Table 9. Band gap of some solids
Material	E_g (eV)
ZnP₂ (P41212)	2.21
ZnSnO₃	3.5
Li₂ZnSiS₄	3.9
ZnGa₂Se₄	2.2